Tantalum heminitride is metallic, so its energy gap is 0 eV. Cd₂NF is a semiconductor with an energy gap of around 2.48 eV. Diniobium nitride is a metal, with no energy gap. The energy gap of Ba₃N is 0 eV, as it is metallic.